Some typical values of the band gap are 4.06 eV for MgWO₄, 1.35 eV for WS₂, 0 eV for MoWC₂, 3.5 eV for CsLi0.2W1.8O6, 3.5 eV for CsHf0.5W1.5O6, 4.1 eV for Li₂WO₄, 0 eV for As₃W₂, 4.0 eV for Sr₂WO₅, 4.03 eV for Li₂W₂O₇ and 4.0 eV for Zn₃WN₄.